{"formula": "NaBr (Fm-3m): Angular frequency of the local breathing vibration coupled to the ground state of the F centre (a neutral Br vacancy holding one electron) in NaBr", "source": "experimental", "value [10^13 rad/s]": 2.6}